Reported measurements

Ba2F2Fe2OSe2 (I4/mmm, at a low temperature, by Mössbauer spectroscopy, for Fe) | measured | hyperfine field 20.4 T
Al(FeB)2 (Cmmm, by Mössbauer spectroscopy, for Fe) | measured | hyperfine field 8.87 T